For La4FeSb2S10, the bandgap is 1.0 eV. For FeZnMo3O8, $E_g$ = 1.2 eV. The valence and conduction bands of YFeO3 are separated by 2.6 eV. Consider FeVO4, which has a bandgap of about 2.1 eV. With a bandgap of 2.17 eV, LaBiFe2O6 is a semiconductor. With a bandgap of 0.37 eV, FeP2 is a narrow-gap material.